Some typical values of the band-gap energy are 1.5 eV for CaCuO2 and 2.96 eV for Sr2V2Se3O13.